YbNbO4
Band gap: 4.9 eV

YbS
Band gap: 1.0 eV

YbInCu4
Band gap: 0 eV

YbTe
Band gap: 1.8 eV

YbAl2
Band gap: 0 eV

YbNi2Ge2
Band gap: 0 eV

YbNiSn
Band gap: 0 eV

YbNi2B2C
Band gap: 0 eV

NaYbSe2
Band gap: 1.9 eV

YbSe
Band gap: 1.35 eV